RbEuAsS₃'s band gap is 2.0 eV. Take the band gap of EuS to be around 1.65 eV.